Experimental results

[lab-measured] Sb2S3 (Pnma): Solid-solution limit of As in stibnite: largest x reached in (Sb1-xAsx)2S3 crystallised hydrothermally at 250-400 °C and 1000 kg/cm2: value = 0.24 As fraction x of the cation sites